Values from experiment

- PbSe (Fm-3m, 70 K): Pressure at which rock-salt PbSe undergoes its first structural phase transition on compression at 70 K: value (measured) 4.5 GPa
- TiO2 (I41/amd): Hydrostatic pressure at which single-crystal anatase transforms to the orthorhombic alpha-PbO2 structure on compression at room temperature (observed onset, between 4 and 5 GPa, not the equilibrium boundary): value (measured) 4.5 GPa
- VSe2 (P-3m1, 1T trigonal to monoclinic C2/m 3x1x1 superstructure, 240 K): trigonal P-3m1 to monoclinic C2/m superstructure at 240 K: value (measured) 12 GPa
- BiMnO3 (C2/c, monoclinic distorted perovskite): C2/c to P21/c: value (measured) 1 GPa
- BN (R3m): Elastic constant C12 of BN in the P63/mmc structure (hBN, AA' stacking) at room temperature; the value of that phase itself, not a difference from R3m: value (measured) 169 GPa
- Fe3Pt (Pm-3m): Pressure at which a new high-pressure magnetic phase (kind of order not identified) appears below 40 K in ferromagnetic ordered Fe72.8Pt27.2 (Pt-rich Fe3Pt); its transition temperature rises with further pressure: value (measured) 3.5 GPa
- SrCu2(BO3)2 (I-42m, tetragonal to monoclinic): tetragonal to monoclinic structural transition: value (measured) 4.7 GPa
- In2O3 (Pbca, powder): Pressure below which Pbcn (Rh2O3-II type) In2O3 transforms to the Pbca (Rh2O3-III type) phase on decompression at room temperature, by X-ray diffraction; Pbcn is the higher-pressure phase: value (measured) 20 GPa